Magnesium metagermanate (MgGeO3) has a wider band gap (5.68 eV) than lead bismuth oxybromide (2.47 eV).